Reported measurements

- BaNd2ZnO5 (I4/mcm): unit cell (experimental) a = 6.775 Å, c = 11.548 Å, 14.72 Å³ per atom
- Na5NiO4 (Pbca): unit cell (experimental) a = 5.94 Å, b = 17.98 Å, c = 10.22 Å, 13.64 Å³ per atom